| Compound | Eg (eV) |
|---|---|
| BaMg₃SiN₄ | 4.0 |
| BaLa₂ZnO₅ | 4.7 |